Zn3V2TeO10's band gap is 2.96 eV. Lithium metaniobate (LiNbO3) is a wide-gap material with a band gap of 4.0 eV. Lutetium(III) oxide (Lu2O3) has a 5.5 eV band gap. The accepted value for the band gap of lutetium manganite is 1.1 eV.